For Na6CdS4, the band gap is 2.92 eV.

It takes about 1.73 eV to lift an electron across the band gap of NaSbS2.